| Crystal | Gap (eV) |
|---|---|
| K₃Ta₂S₁₁ | 2.21 |
| LiNb0.94Ta0.06O3 | 3.87 |